SrCuO2
Band gap: 1.42 eV

CuSnCrS4
Band gap: 0.9 eV

CsCe2CuSe4
Band gap: 1.55 eV

copper diphosphide
Band gap: 1.55 eV